Table 6. Gap of some solids
Material	Eg (eV)
Ba3Sn0.87Bi2.13Se8	0.79
Ba3In2Cu2Se2O5	1.32
CsZnErSe3	2.63
TlBiP2Se6	1.23
Se0.5Te0.5	0.75
TlGaSe2	1.93
Cs2HgSe2	2.9
MnPSe3	2.27
MnSb2Se4	0.31
Na4SnSe4	2.17